SiBiTe₃ has a forbidden gap of around 0.25 eV. Al₂SiO₅ possesses a forbidden gap of about 9.4 eV.